[experimental] LaGe (Pnma): unit cell = b = 4.123 Å, c = 6.122 Å
[experimental] Nb3Os (Pm-3n): unit cell = a = 5.135 Å, 16.93 Å³ per atom
[experimental] In0.884Pd3.004Cu0.112 (I4/mmm): unit cell = a = 4.116 Å, c = 7.316 Å
[experimental] Y2Al3Si2 (C2/m): unit cell = a = 10.22 Å, b = 4.035 Å, c = 6.617 Å
[experimental] K2Zn3H2S3O12F4 (Cmc21): unit cell = a = 17.725 Å, b = 7.665 Å, c = 9.751 Å, 12.74 Å³ per atom
[experimental] CuH5C4N2OF2 (P21/c, 293 K): unit cell = 9.54 Å³ per atom
[experimental] CaTeCO5 (Pbca): unit cell = a = 6.988 Å, b = 11.201 Å, c = 10.566 Å, 12.92 Å³ per atom
[experimental] H8PtC6N4Cl4 (C2/c, 120 K): unit cell = 12.89 Å³ per atom
[experimental] HoMn5Ni2O12 (Pn-3, powder, 295 K): unit cell = a = 7.325 Å
[experimental] Cu3P (P-3m1): unit cell = a = 4.092 Å, c = 7.186 Å, 13.03 Å³ per atom
[experimental] TiC (Fm-3m): unit cell = a = 4.33 Å
[experimental] NbCoGa (P63/mmc): unit cell = a = 4.952 Å